BaRh2P2 (I4/mmm, polycrystal, calorimetric) was studied experimentally, and its Debye temperature equals 268 K.
P (Cmce, calorimetric) was studied experimentally, and its Debye temperature equals 306 K.
As measured, FeAs2 (Pnnm, calorimetric) is found to have a Debye temperature of 510 K.
As measured, SrCo2As2 (I4/mmm, ThCr2Si2-type tetragonal, calorimetric) is found to have a Debye temperature of 251 K.
As measured, RbTh2Mn4P4N2 (I4/mmm, polycrystal, calorimetric) is found to have a Debye temperature of 311 K.
Ni6Mo6C (Fd-3m, calorimetric) was studied experimentally, and its Debye temperature equals 504 K.
As measured, HfTa (Im-3m, calorimetric) is found to have a Debye temperature of 146.5 K.
As measured, BiPd (P21, monoclinic alpha, calorimetric) is found to have a Debye temperature of 162 K.